The energy gap of Hg0.85Mn0.15Se is 0.41 eV.

Ba(CuSe)2 possesses an energy gap of approximately 1.63 eV.

K0.8Fe1.6Se2 is a semiconductor with an energy gap of 0.5 eV.

The accepted value for the energy gap of EuSe is approximately 1.8 eV.

The energy gap is 2.5 eV in MnSe, against 1.63 eV in Ba2GaSe4.